With a band gap of about 3.6 eV, SrSi6N8 is a wide-gap material.

Strontium tantalum oxynitride (SrTaO2N) is a semiconductor. Its band gap is 2.1 eV.

Sr2CaWO6 possesses a band gap of 3.6 eV.

Consider Sr5Nb4O15, which has a band gap of approximately 4.04 eV.

SrRbFe4As4 has no band gap: it is a metal.

Sr0.98Ba0.02SnO3 has a 3.97 eV band gap.